$E_g$(Li₂Co(WO₄)₂) = 2.96 eV. For Co₃In₂S₂, the forbidden gap is zero. What is the forbidden gap of Co₃Sn₂S₂? It has none, as it is a metal. What is the forbidden gap of CoNb₃S₆? It has none, as it is a metal. With a forbidden gap of about 2.77 eV, Sr₂CoGe₂S₆O is a semiconductor. $E_g$(Co(SiP)₃) = 1.46 eV. For CuCo₂O₄, the forbidden gap is approximately 1.38 eV. Consider CoSbS, which has a forbidden gap of around 0.69 eV. CoPS is a narrow-gap material whose forbidden gap is approximately 0.4 eV. The forbidden gap of CoGe₂ is 0 eV, as it is metallic.